The gap in Tb₄Ti(SeO)₄ amounts to 0.33 eV. TlMo₆Se₈ is metallic, so its gap is 0 eV. How wide is the gap in TlErP₂Se₆? It's approximately 2.13 eV. Ga₂GeSnSe₆ exhibits a gap of 1.98 eV.